$E_g$(zinc manganese oxide) = 1.7 eV.

The conduction band of Cu₂PbO₂ lies approximately 1.7 eV above its valence band.

V₂PbO₆ is a semiconductor whose gap is 2.6 eV.

With a gap of about 4.24 eV, ScV0.1P0.9O4 is a wide-gap material.